| Compound | E_g (eV) |
|---|---|
| Li4MgGe2S7 | 4.12 |
| LiSi2N3 | 6.4 |